Reported measurements

When MgCl2 (R-3m, 298 K) is measured, the formation enthalpy is -641.4 kJ/mol.
Researchers measured YAl3 (P63/mmc) and found that its formation enthalpy is -185.6 kJ/mol.
When TiSi2 (Fddd, give or take 0.029, by high-temperature calorimetry) is measured, the formation enthalpy is -170 kJ/mol.
When Mn3O4 (I41/amd, powder, 298.15 K) is measured, the formation enthalpy is -1386 kJ/mol.
When PrRhO3 (Pnma, extrapolated from measurements at 875 to 1,325 K, at 298 K, from a solid-state electrochemical cell) is measured, the formation enthalpy is -1176 kJ/mol.
When Cu3AsSe4 (I-42m, at 298 K, by electromotive force measurements) is measured, the formation enthalpy is -150 kJ/mol.
When V2AlC (P63/mmc, give or take 0.037, at 298 K, from a reaction's equilibrium temperature) is measured, the formation enthalpy is -188 kJ/mol.
Researchers measured La2S3 (Pnma) and found that its formation enthalpy is -1184 kJ/mol.
When CsF (Fm-3m, 298 K) is measured, the formation enthalpy is -545.1 kJ/mol.
Researchers measured ZrN0.56 (Fm-3m) and found that its formation enthalpy is -234.7 kJ/mol.
Researchers measured LaClO (P4/nmm, powder, 298 K) and found that its formation enthalpy is -1028 kJ/mol.
Researchers measured Si3N4 (Fd-3m, powder) and found that its formation enthalpy is -776 kJ/mol.